NdGa2 has no bandgap: it is a metal.

NbTe2 is metallic, so its bandgap is 0 eV.

Nb0.875Ti0.125 is metallic, so its bandgap is 0 eV.

NbAs2 is a metal, with no bandgap.

NbS2Cl2 is a semiconductor. Its bandgap is 1.89 eV.

Nb4AlC3 is a metallic conductor, and has no bandgap.